Table 9. Band-gap energy of some solids
Material	Eg (eV)
YC2	0
Ir2Y3	0
Bi2YO4Cl	2.5
Ru2Y	0
IrSiY	0
YZn	0
YbNi2Ge2	0
YbTe	1.8
YbRh2Si2	0
KYbSiS4	2.34